Laboratory data

formula	superconducting temperature (lab-measured) [K]
ZrB12 (Fm-3m, by resistivity, magnetisation and heat capacity, on a single crystal)	5.96
Nb3Ge (Pm-3n)	23.2
WP (Pnma, by electrical resistivity, on a single crystal)	0.84
Nb4SiNi (P4/mcc)	7.7
PtSi (Pnma, by electrical resistance, on a 100 nm film)	1.01
SrBi3 (Pm-3m, by magnetisation and heat capacity, on a single crystal)	5.75
ErB4Rh4 (I41/acd, roughly)	7.8
Mo3P (I-42m, by resistivity, magnetisation and heat capacity, on a polycrystal)	5.5
Ba5In4Bi5 (P4nc, roughly, by resistivity, magnetisation and heat capacity, on a single crystal)	4.1
Y2C3 (I-43d, a value that varies with sintering conditions, by ac susceptibility, on a polycrystal)	15.7
NaBi (P4/mmm, by heat capacity, on a sample quenched from the melt and annealed)	2.15